With a band gap of about 2.4 eV, TaON (P21/c) is a semiconductor.

LiSi2N3 ($E_g$ = 6.4 eV) is an insulator.